Table 8. Forbidden gap of some solids
Material	E_g (eV)
MoWS4	1.4
Cd2GaAgS4	2.28
Cu2Sn0.5Si0.5S3	1.4
neodymium monosulfide (NdS)	0
KSbS2	1.67
Co3In2S2	0